- ReB2 (P63/mmc, powder): unit cell (experimental) c = 7.477 Å
- MoSi2 (I4/mmm): unit cell (experimental) a = 3.202 Å